Reported measurements

GdCuAs2 (P4/nmm, roughly, of the Gd moments, by resonant x-ray scattering, on a single crystal, for Gd) | measured | Néel temperature 10.6 K
Al4CeCo (Pmma, of the Ce moments, from the electrical resistivity, on a polycrystal, for Ce) | measured | Néel temperature 13.5 K
Ba2NaOsO6 (Fm-3m, roughly, of a canted order with a weak net moment, on a single crystal) | measured | Néel temperature 6.8 K
ErCl3 (C2/m, by neutron diffraction) | measured | Néel temperature 0.35 K
Li2MnSiO4 (Pmn21, from the magnetic susceptibility, on a powder) | measured | Néel temperature 12 K
EuGe3Pt (I4mm, by heat capacity, on a single crystal) | measured | Néel temperature 11 K
NaMnF3 (Pnma) | measured | Néel temperature 66 K
YbClO (R-3m) | measured | Néel temperature 1.3 K
GdCuSn (P63mc) | measured | Néel temperature 24 K
Pr3RuO7 (Cmcm, by magnetometry and calorimetry, on single crystals) | measured | Néel temperature 54 K
VOCl (Pmmn, roughly, by magnetic susceptibility and specific heat, on a single crystal) | measured | Néel temperature 79 K
LiMnO2 (Pmmn, by neutron diffraction, on a powder) | measured | Néel temperature 261.5 K